[lab-measured] Ar (Fm-3m, 81.3 K): Adiabatic elastic constant c44 of argon in the hcp structure (instead of fcc), stabilised by 6.5% O2, at 81.3 K: value = 0.65 GPa
[lab-measured] P (R-3m, A7 rhombohedral to pseudo simple-cubic (p-sc), 300 K): onset of A7 to p-sc transformation on compression: value = 10.5 GPa
[lab-measured] GaCuTe2 (I-42d): Pressure at which chalcopyrite (I-42d) CuGaTe2 transforms on compression to a sixfold-coordinated rock-salt-type phase; chalcopyrite is the stable form below it. The observed phase is reported only as rock-salt, with no Cu/Ga ordering (P4/mmm, R3m or I41/amd) identified: value = 9.4 GPa
[lab-measured] Li2O2 (P63/mmc, powder): Approximate pressure of a subtle change in the oxygen z coordinate of Li2O2 on compression, read as a second-order isostructural transition; the crystal stays P63/mmc up to 63 GPa: value = 35 GPa
[lab-measured] Ag2Te (P21/c, powder, 295 K): Pressure of the transition from monoclinic P21/c Ag2Te to the orthorhombic Cmca (Cmce) phase on compression at room temperature (the two phases coexist at this pressure; Cmca is the high-pressure phase): value = 2.9 GPa
[lab-measured] V5S8 (C2/m): Critical pressure at which the antiferromagnetic order of V5S8 disappears under quasi-hydrostatic compression (not biaxial strain); the Néel temperature, 32 K at ambient pressure, falls gradually up to 9 GPa and then drops rapidly: value = 10 GPa
[lab-measured] CrVO4 (Cmcm, powder, orthorhombic CrVO4-type to wolframite-type, 300 K): Cmcm (III) to P2/c wolframite (V), approximate: value = 4 GPa
[lab-measured] In2O3 (Pbca, powder): Onset pressure of the transition from corundum-type R-3c In2O3 to the Pbca (Rh2O3-III type) phase on compression at room temperature, by X-ray diffraction; Pbca is the higher-pressure phase: value = 14.5 GPa
[lab-measured] Bi2Te3 (R-3m, rhombohedral to monoclinic): onset of bulk superconductivity, coinciding with the R-3m to C2/m structural transition known from earlier x-ray diffraction: value = 7 GPa
[lab-measured] MoSe2 (P63/mmc, powder, 2Hc hexagonal): semiconductor-to-metal transition, hydrostatic: value = 29.4 GPa
[lab-measured] BaClF (P4/nmm): Linear modulus along the c axis for hydrostatic pressure (not uniaxial stress), -dP/dln(c) at ambient conditions, from the measured elastic constants; positive means that c shrinks under pressure: value = 131 GPa
[lab-measured] BeS (F-43m, powder): Volume compression of zinc-blende BeS under pressure at room temperature, given as the zero-pressure bulk modulus B0 = -V dP/dV (positive: volume shrinks as pressure rises), ±2 GPa, from a Birch fit with B0' = 3.5: value = 105 GPa
[lab-measured] GaN (P63mc, 2100 K): Pressure at which wurtzite GaN transforms to the rocksalt structure when heated to about 2100 K, against about 47 GPa at 300 K: heating lowers the transition pressure: value = 37 GPa
[lab-measured] GeN2 (Pa-3): Zero-pressure bulk modulus of pyrite-type GeN2, B0 = -V dP/dV, from the measured fall of cell volume with pressure (positive: the cell shrinks under compression): value = 284 GPa
[lab-measured] YS (Fm-3m, powder): Zero-pressure bulk modulus B0 = -V dP/dV of rock-salt YS, from a Birch-Murnaghan fit (B0' fixed at 4.0) to the fall of cell volume under hydrostatic pressure from 0 to 23 GPa, starting from a = 5.489 A; uncertainty 5 GPa: value = 93 GPa
[lab-measured] In2Se3 (R3m, powder, 295 K): Zero-pressure bulk modulus K0 = -V dP/dV of rhombohedral α-In2Se3, from a Birch-Murnaghan fit (K' fixed at 4, V0 fixed at 403.5 A^3) to cell volume against hydrostatic pressure up to the transition at 0.7 GPa, room temperature; uncertainty 5 GPa: value = 22 GPa
[lab-measured] PbS (Fm-3m, powder): Hydrostatic pressure at which rock-salt PbS begins to transform to its orthorhombic high-pressure phase, on compression: value = 2.5 GPa
[lab-measured] Si (I41/amd): Pressure at which diamond-structure Si starts to transform to beta-tin Si on compression in helium at room temperature. Diamond is the stable form at lower pressure; beta-tin appears together with the Imma phase, and the onset may be a kinetic rather than an equilibrium boundary: value = 13.1 GPa
[lab-measured] RuO2 (P42/mnm): Pressure above which rutile RuO2 transforms to the orthorhombic CaCl2 type, on compression in argon at room temperature: value = 11.8 GPa
[lab-measured] ZnSe (P63mc): Elastic constant c11, in cubic axes, of ZnSe in the zinc-blende form instead of wurtzite (the zinc-blende value itself, not a difference): value = 81 GPa
[lab-measured] SiNi (Pnma, powder, 1550 K): Pressure at which MnP-type (Pnma) NiSi transforms on compression to the cubic FeSi-type (B20, P2_13) structure at 1550 +/- 150 K (uncertainty 4.5 GPa): value = 12.5 GPa
[lab-measured] As (R-3m, powder): Pressure at which rhombohedral (A7) arsenic transforms to the simple cubic structure on compression (uncertainty 1 GPa): value = 25 GPa
[lab-measured] Sc (P63/mmc, 297 K): Pressure at which hcp Sc (Sc-I) transforms to Sc-II on compression at 297 K: value = 23 GPa
[lab-measured] InTe (I4/mcm): Approximate pressure at which InTe becomes CsCl-type (Pm-3m) on compression. The ambient tetragonal I4/mcm phase first turns rock-salt (Fm-3m) near 6 GPa, so this is the Fm-3m to Pm-3m step, not a direct transition from I4/mcm: value = 15 GPa
[lab-measured] ZnTe (F-43m, zincblende to cinnabar): zincblende to cinnabar: value = 9.5 GPa
[lab-measured] Mn3Ge (P63/mmc, 300 K): Hydrostatic pressure at which the room-temperature anomalous Hall conductivity (magnitude about 40 per ohm cm near ambient pressure; current along c, field in the basal plane) falls to zero and reverses sign: value = 1.53 GPa
[lab-measured] KHF2 (I4/mcm): Zero-pressure bulk modulus K0 = -V dP/dV of tetragonal KHF2, from a third-order Birch-Murnaghan fit to the fall in cell volume under pressure up to 12.3 GPa, with K' = 10.0; uncertainty 1.5 GPa: value = 25.1 GPa
[lab-measured] CsGeI3 (R3m): Pressure (compression in a diamond anvil cell, not biaxial strain) at which the rhombohedral angle of R3m CsGeI3, rising continuously from 88.61 degrees at ambient pressure, reaches 90 degrees and the crystal becomes cubic Pm-3m; approximate: value = 2.5 GPa
[lab-measured] Ti3GeC2 (P63/mmc, powder, 295 K): Zero-pressure bulk modulus K0 from a Birch-Murnaghan fit (K0' = 3.4) of cell volume against quasi-hydrostatic pressure from 0 to 51 GPa at room temperature, with no phase transition in that range: value = 197 GPa
[lab-measured] TePb (Fm-3m, powder): Zero-pressure bulk modulus of CsCl-type (Pm-3m) PbTe, extrapolated from high-pressure data with its pressure derivative fixed at 4; it is higher than the 44 GPa of rocksalt PbTe in the same study: value = 52 GPa
[lab-measured] AsS (C2/c): Zero-pressure bulk modulus K0 = -V dP/dV of beta-As4S4, from a third-order Birch-Murnaghan fit (K' = 8.9) to room-temperature volumes under hydrostatic pressure up to 2.86 GPa: value = 10.9 GPa
[lab-measured] Hf (P63/mmc, alpha (hcp) to omega (simple hexagonal), 300 K): onset of alpha to omega on compression: value = 50.6 GPa